Experimental results

CdIn2S4 (Fd-3m, powder) was studied experimentally, and its unit cell equals a = 10.854 Å.
As measured, Cs3ScCl6 (Fm-3m, 293 K) is found to have a unit cell of a = 11.127 Å, 34.44 Å³ per atom.
NdH8C6SNO9 (P21/c, 293 K) was studied experimentally, and its unit cell equals 10.99 Å³ per atom.
LaF3 (P63cm) was studied experimentally, and its unit cell equals a = 7.16 Å, c = 7.36 Å, 13.62 Å³ per atom.
As measured, KSn (I41/acd, 295 K) is found to have a unit cell of a = 11.409 Å, c = 18.649 Å, 37.93 Å³ per atom.
As measured, Cr3BO6 (Pnma) is found to have a unit cell of a = 9.855 Å, b = 8.401 Å, c = 4.414 Å, 9.14 Å³ per atom.
As measured, CO2 (Pa-3) is found to have a unit cell of a = 5.63 Å, 14.87 Å³ per atom.
MgSiO3 (P21/c) was studied experimentally, and its unit cell equals 10.41 Å³ per atom.
As measured, Fe2O3 (R-3c) is found to have a unit cell of a = 5.038 Å, c = 13.772 Å, 10.09 Å³ per atom.
As measured, Li1.941Si1.941B0.059O4.941 (Ccc2) is found to have a unit cell of a = 5.817 Å, b = 14.598 Å, c = 4.771 Å.
La0.9Sr0.1GaO3 (Pnma) was studied experimentally, and its unit cell equals c = 5.529 Å.
As measured, YBRh3 (Pm-3m) is found to have a unit cell of a = 4.164 Å, 14.44 Å³ per atom.
NaLa(WO4)2 (I41/a) was studied experimentally, and its unit cell equals a = 5.355 Å, c = 11.667 Å.
As measured, CeNi5 (P6/mmm, powder) is found to have a unit cell of a = 4.885 Å, c = 4.008 Å.
As measured, TlCdBr3 (Pnma) is found to have a unit cell of a = 9.379 Å, b = 4.13 Å, c = 15.419 Å, 29.86 Å³ per atom.
PdPb2 (I4/mcm, powder) was studied experimentally, and its unit cell equals a = 6.863 Å, c = 5.84 Å.
As measured, Lu2V2O7 (Fd-3m, powder) is found to have a unit cell of a = 9.94 Å.
As measured, LiFeSi2O6 (C2/c, powder, 295 K) is found to have a unit cell of a = 9.664 Å, b = 8.66 Å, c = 5.293 Å.
As measured, Rb3TaO8 (I-42m, powder) is found to have a unit cell of a = 7.063 Å.
Li2ZrTeO6 (R3) was studied experimentally, and its unit cell equals a = 5.173 Å, c = 13.851 Å, 10.70 Å³ per atom.
As measured, C6H11F6N2P (P21/c, 295 K) is found to have a unit cell of a = 8.757 Å, b = 9.343 Å, c = 13.701 Å.
As measured, Cu2GeS0.6Se2.4 (Imm2) is found to have a unit cell of c = 5.441 Å.
Pt0.15Pd0.85 (Fm-3m, nanostructure) was studied experimentally, and its unit cell equals a = 3.895 Å.
As measured, LaRh3B2 (P6/mmm, hexagonal kagome-layered structure) is found to have a unit cell of a = 5.483 Å, c = 3.142 Å.
As measured, Co1.9Mn1.1Ga (F-43m) is found to have a unit cell of a = 5.771 Å.
C8H7N3O3S (P-1, 293 K) was studied experimentally, and its unit cell equals 11.04 Å³ per atom.
ErFe4Cu3O12 (Im-3, 300 K) was studied experimentally, and its unit cell equals a = 7.31 Å, 9.77 Å³ per atom.
La4Ge3 (I-43d) was studied experimentally, and its unit cell equals a = 9.356 Å.
Sb2S2O (P-1) was studied experimentally, and its unit cell equals 21.36 Å³ per atom.
As measured, ScCuO2 (R-3m, 3-layer polytype, powder) is found to have a unit cell of a = 3.223 Å, c = 17.071 Å.
As measured, VSe2 (P-3m1, powder, 1T polytype, 300 K) is found to have a unit cell of a = 3.358 Å, c = 6.101 Å.
CaZn2P2 (P-3m1) was studied experimentally, and its unit cell equals a = 4.038 Å, c = 6.836 Å, 19.31 Å³ per atom.